Ar is characterized by a band gap of approximately 14.2 eV.

CuAlS2 is characterized by a band gap of around 3.5 eV.

CuAlBr3Cl exhibits a band gap of approximately 4.39 eV.

Take the band gap of Li3AlP2 to be 2.75 eV.